Table 5. Band gap of some solids
Material	$E_g$ (eV)
Mg3N2	2.8
Sr3SbN	1.15
MgSiN2	5.6
Sn3N4	1.55
Mn3As2H26S8N10	2.46
Li3N	2.2
Mg0.457Mn0.543SiN2	3.6
Ni(CN)2	2.0
MnCN2	3.4
C22H22N2O2S2	2.73